What is the gap of Mo5Si3? It has none, as it is a metal.

Nb3Si has no gap: it is a metal.

The gap of Er2Al3Si2 is 0 eV, as it is metallic.

TaSi2 is metallic, so its gap is 0 eV.

What is the gap of Mg2Ge0.6Si0.4? It is 0.75 eV.

VSi2 is a metallic conductor, and has no gap.

CeFe9Si4 has a gap of 0 eV. It is a metal.

Co2Si is a metal (Eg = 0 eV).

What is the gap of UPt2Si2? It has none, as it is a metal.

Ag2SrSiS4 is known to have a gap of 2.08 eV.